## NbCr2 (Fd-3m, polycrystal): Concentration of thermal vacancies retained in stoichiometric NbCr2 after a water quench from 1400 C (accuracy about 0.08%; whether they sit on Cr or Nb sites was not determined)
Measured results
value: 0.33 % (vacancies per 100 atoms)